It takes 1.73 eV to lift an electron across the forbidden gap of Ag₂SrGeS₄. E_g(Ag₂BiO₃) = 1.25 eV. E_g(Ag₂Mo₂O₇) = 2.63 eV. AgLu(MoO₄)₂ is known to have a forbidden gap of around 3.08 eV.